The gap of Li3InP2 is 1.99 eV. Ag6Ge10P12 (Eg = 0.76 eV) is a semiconductor. Th3P4 is a narrow-gap material with a gap of about 0.43 eV. NaGe3P3 is a semiconductor whose gap is about 2.06 eV. How wide is the gap in GaP0.2As0.8? It's 1.65 eV. The gap in LaCd3P3 amounts to around 0.73 eV. P (black) (Eg = 0.3 eV) is a narrow-gap material. Rb2MnP2Se6 and ScV0.3P0.7O4 have gaps of 2.41 and 3.94 eV, respectively. Eg(LiCdP) = 1.3 eV.